| Material | Energy gap (eV) |
|---|---|
| RuAsS | 1.2 |
| AsP | 0.23 |
| RbSnAsS5 | 2.07 |
| As2S3 | 2.5 |
| Tl2Sn(AsS3)2 | 1.68 |
| Ag3AsS3 | 2.0 |
| IrAsSb | 0.4 |
| Ga0.878In0.122As0.113Sb0.887 | 0.58 |
| Ga0.6In0.4As | 0.9 |
| Tl3AsS4 | 1.8 |